Laboratory data

As measured, N2H12SiC6OF6 (P21, 100 K) is found to have a unit cell of 9.28 Å³ per atom.

C6H5O3N (P21/c, 100 K) was studied experimentally, and its unit cell equals 10.12 Å³ per atom.

As measured, EuB2O4 (Pbcn, powder) is found to have a unit cell of c = 6.593 Å.

As measured, Pb0.9Cd0.1I2 (P63mc, 4-layer polytype, 290 K) is found to have a unit cell of a = 4.529 Å, c = 13.96 Å.

As measured, ZnGeN2 (Pna21, powder) is found to have a unit cell of c = 5.19 Å.

As measured, FeSe (P63/mmc) is found to have a unit cell of a = 3.636 Å, c = 5.946 Å, 17.02 Å³ per atom.

As measured, P (Cmce, orthorhombic black phosphorus (A17), Cmce setting) is found to have a unit cell of a = 3.316 Å, b = 10.484 Å, c = 4.379 Å.

Na2B4O7 (P-1) was studied experimentally, and its unit cell equals 10.13 Å³ per atom.

As measured, CuCrTiS4 (Fd-3m) is found to have a unit cell of a = 9.943 Å.

As measured, H12C5SN2 (C2/c, 100 K) is found to have a unit cell of 8.94 Å³ per atom.

Tl2Au4S3 (Pmmn) was studied experimentally, and its unit cell equals a = 7.507 Å, b = 11.918 Å, c = 4.688 Å, 23.30 Å³ per atom.

SmMn2Ge1.6Si0.4 (I4/mmm) was studied experimentally, and its unit cell equals a = 4.034 Å, c = 10.775 Å.

Rb2MnH12S2O14 (P21/c, 293 K) was studied experimentally, and its unit cell equals 11.34 Å³ per atom.

Lu6FeSb2 (P-62m) was studied experimentally, and its unit cell equals a = 7.946 Å, c = 4.093 Å, 24.87 Å³ per atom.

BaFe2S2.53Se0.46 (Cmcm, 6 K) was studied experimentally, and its unit cell equals a = 8.795 Å, b = 11.249 Å, c = 5.286 Å.

KAsO3 (Pbcn, 100 K) was studied experimentally, and its unit cell equals a = 11.325 Å, b = 11.425 Å, c = 4.882 Å, 15.79 Å³ per atom.

As measured, Eu2Pt2In (C2/c) is found to have a unit cell of b = 5.887 Å.

As measured, BaNaBi (P-62m) is found to have a unit cell of a = 8.591 Å, c = 5.091 Å, 36.16 Å³ per atom.

MgH2SO5 (C2/c, 193 K) was studied experimentally, and its unit cell equals 9.85 Å³ per atom.

C2H4ON3 (P21/c, 295 K) was studied experimentally, and its unit cell equals 8.93 Å³ per atom.

As measured, KCuUS3 (Cmcm, 293 K) is found to have a unit cell of b = 13.894 Å.

H11C3IN2 (P21/c, 100 K) was studied experimentally, and its unit cell equals 10.55 Å³ per atom.

As measured, YbC2 (I4/mmm, powder, 298 K) is found to have a unit cell of a = 3.64 Å, c = 6.116 Å.

As measured, Li3Cu2SbO6 (C2/m, powder, 10 K) is found to have a unit cell of a = 5.471 Å, b = 8.696 Å, c = 5.364 Å.